BaFe2S3 is a narrow-gap material. Its gap is 0.16 eV. The gap in EuCu3Fe4O12 amounts to about 0.12 eV. For ferrous orthotitanate (Fe2TiO4), the gap is 2.12 eV. CeFeGe3 is a metal, with no gap.